## FeGe (P213, polycrystal): Approximate Fe fraction x in cubic Mn(1-x)Fe(x)Ge (so 20% Mn) at which the helical period and skyrmion size diverge and the magnetic helicity reverses relative to the crystal's chirality
Lab-measured results
value: 0.8 Fe fraction of the metal sites